ThPt₂ has a band gap of 0 eV. It is a metal.

ThSeO is a semiconductor. Its band gap is 1.65 eV.

For ThSO, E_g = 2.22 eV.

The conduction band of Ba₂ThS₆ lies approximately 2.46 eV above its valence band.

MnTe is known to have a band gap of about 1.3 eV.

Consider GaSe0.32Te0.68, which has a band gap of about 1.77 eV.